The conduction band of La(OH)SO₄ lies 5.18 eV above its valence band.

Another example is CsEuAsS₃, with a gap of about 2.0 eV.

It takes 1.28 eV to lift an electron across the gap of HgTlS₂.

For CaLa₂S₄, $E_g$ = 2.7 eV.

Take the gap of NaInSnS₄ to be 2.4 eV.

What is the gap of Tl₄GeS₄? It is approximately 2.1 eV.

For Lu₂S₃, the gap is about 3.18 eV.

With a gap of about 1.99 eV, CsTaGeS₅ is a semiconductor.

Li₂SrGeS₄ ($E_g$ = 3.75 eV) is a wide-gap material.

HgIn₂S₄ ($E_g$ = 2.0 eV) is a semiconductor.